Gap
- BaCdGeSe₄: 1.77 eV
- Cd₂P₃Cl: 1.87 eV
- CdGa₄Sb₄Te: 0.8 eV
- Hg0.316Cd0.684Se: 1.03 eV
- Cd0.45Mg0.55Se: 2.82 eV
- Cd0.99Be0.01Te: 1.53 eV
- CdGeAs₂: 0.53 eV
- Cd₂Hg₂Br₂S₂: 2.41 eV
- CdS (wurtzite): 2.42 eV
- CdSnO₃: 3.0 eV